What is the gap of LiNb0.11Ta0.89O3? It is 4.01 eV. Another example is TaO₂F, with a gap of 4.1 eV. LiTa₃(Bi₂O₇)₂ exhibits a gap of 3.5 eV. TaIrSn is known to have a gap of about 2.4 eV. The gap of TaIrGe is approximately 1.64 eV. For KBa₂Ta₃O₁₀, the gap is 3.5 eV.